The energy gap in Cu₂PbO₂ amounts to 1.7 eV. For SrLa₂Ti₃O₁₀, the energy gap is around 3.14 eV. Terbium(III) oxide is characterized by an energy gap of 3.8 eV. NiOOH is a semiconductor with an energy gap of 1.75 eV.